ScV0.6P0.4O4
Bandgap: 3.2 eV

ScCuCa0.03O2
Bandgap: 3.9 eV

GaNb4Se8
Bandgap: 0.12 eV

Sr3Ge2O4Se3
Bandgap: 2.96 eV

Zn0.12Mn0.88Ga2Se4
Bandgap: 2.65 eV

GaTe0.6Se0.4
Bandgap: 1.78 eV

KAg3Se2
Bandgap: 1.0 eV

La2Mn2Se2O3
Bandgap: 1.38 eV

La2Se3
Bandgap: 2.3 eV

LuMo6Se8
Bandgap: 0 eV